Measured properties

CeGaPt (Pnma, by magnetic susceptibility, at low temperature) | lab-measured | magnetic order antiferromagnetic
SrRuO3 (Pnma, orthorhombic perovskite) | lab-measured | magnetic order ferromagnetic